Band gap
- Ba0.4Sr0.6Nb2O6: 3.35 eV
- CrNbO4: 2.39 eV
- LiNb0.25Ta0.75O3: 4.18 eV
- CsBa2Nb3O10: 3.25 eV
- FeNb2O6: 2.08 eV
- NbS3 (P21/m): 0.38 eV